[experimental] HoMo6Se8 (R-3): superconducting temperature = 5.5 K
[experimental] ErB4Rh4 (P42/nmc): superconducting temperature = 8.7 K
[experimental] Mo2GaC (P63/mmc, roughly): superconducting temperature = 4 K
[experimental] Bi2Pd (I4/mmm, by resistivity and magnetisation, on a single crystal): superconducting temperature = 5.4 K
[experimental] DyNi2B2C (I4/mmm, roughly): superconducting temperature = 6 K
[experimental] YB6 (Pm-3m, from the heat capacity's jump, on a single crystal, though other samples reach up to 8.4 K): superconducting temperature = 7.15 K
[experimental] CuS2 (Pa-3, by resistivity and heat capacity, on a single crystal): superconducting temperature = 1.5 K
[experimental] ScIr2 (Fd-3m, though another report gives 1.03 K): superconducting temperature = 2.07 K
[experimental] YFe2Ge2 (I4/mmm, roughly, the onset of the bulk transition, by heat capacity, on a polycrystal): superconducting temperature = 1.1 K
[experimental] ZrRuAs (P-62m): superconducting temperature = 12 K
[experimental] ThB2Ir3 (P6/mmm): superconducting temperature = 2.09 K
[experimental] Nb3Si (Pm-3n, on a sample that was 50–70% A15 phase): superconducting temperature = 18 K
[experimental] V3Al (Pm-3n, the highest obtained, by resistive measurement, on a sputtered film): superconducting temperature = 11.7 K
[experimental] ZrIr2 (Fd-3m, from the electrical resistivity, on a polycrystal): superconducting temperature = 4 K
[experimental] FeB4 (Pnnm, by magnetic susceptibility, on small phase-pure samples): superconducting temperature = 2.9 K
[experimental] La3Al (P63/mmc, by resistivity and ac magnetic susceptibility): superconducting temperature = 6.2 K
[experimental] ScPdGe (P-62m, by resistivity and heat capacity, on a polycrystal): superconducting temperature = 0.9 K
[experimental] BaSn5 (P6/mmm, roughly, by magnetisation and heat capacity, on a single crystal): superconducting temperature = 4.4 K
[experimental] Rh17S15 (Pm-3m, by heat capacity, on a single crystal): superconducting temperature = 5.36 K